Values from experiment

formula	value (lab-measured) [atomic volumes]
Ni (Fm-3m, 6 K): Relaxation volume of one Ni self-interstitial (<100> split dumbbell) in fcc nickel, in atomic volumes (positive: the lattice expands), ±0.2	1.8
Al (Fm-3m): Relaxation volume of one self-interstitial in fcc Al: change in crystal volume as the lattice relaxes around the defect, positive for expansion; uncertainty 0.4 atomic volumes	1.9